RbSnAsS5 (Eg = 2.07 eV) is a semiconductor.

For OsAs2, Eg = 0.9 eV.

The band gap of GeAs2 is 1.06 eV.

Another example is SmZnAsO, with a band gap of 1.9 eV.

The band gap of PrOs4As12 is 0 eV, as it is metallic.

The valence and conduction bands of KSnAsS5 are separated by 2.11 eV.